Zn(OH)F possesses a band gap of around 3.6 eV. The band gap of LaH2 is 0 eV, as it is metallic.